Cs4PbI6 is known to have a forbidden gap of around 3.38 eV. Ca3PbN has a forbidden gap of 0 eV. It is a metal.